The bandgap is 2.85 eV in Na4MgSi2Se6, against 2.82 eV in Cd0.45Mg0.55Se.

For Hg2Mg, the bandgap is zero.

Another example is copper magnesium tin sulfide (Cu2MgSnS4), with a bandgap of about 1.6 eV.

The bandgap of magnesium antimonide is approximately 0.82 eV.

The bandgap in dimagnesium silicate amounts to 8.7 eV.